Reported measurements

Measurements on ZnTe (F-43m) yield an electron mass of 0.13 m_e.
By experiment, one obtains for GaAs (F-43m, zinc blende) an electron mass of 0.067 m_e.
Measurements on InN (P63mc, film, wurtzite, 300 K) yield an electron mass of 0.07 m_e.
By experiment, one obtains for SrTiO3 (Pm-3m, doped, cubic perovskite, light holes, 150 K) an electron mass of 1.2 m_e.
Measurements on SiC (P63mc, 4H, transverse) yield an electron mass of 0.31 m_e.
Measurements on Mg2Si (Fm-3m) yield an electron mass of 0.45 m_e.
By experiment, one obtains for Cd1.15In1.7Sn0.15O4 (Fd-3m) an electron mass of 0.25 m_e.
Measurements on Bi2Se3 (R-3m, rhombohedral layered (tetradymite), in the basal plane) yield an electron mass of 0.1 m_e.
By experiment, one obtains for GaN (F-43m, film) an electron mass of 0.15 m_e.